Table 2. Band gap of some solids
Material	Eg (eV)
CeCo9Si4	0
CePd5Al2	0
CeMg2	0
CeRu3B2	0